Gap
- TbCrO3: 3.27 eV
- NaTePO5: 3.83 eV
- LaMg0.6667Ta0.3333O3: 4.6 eV
- NaAu(IO3)4: 2.6 eV